Band gap
- Cd0.97Be0.03Te: 1.61 eV
- SiSbTe3: 0.6 eV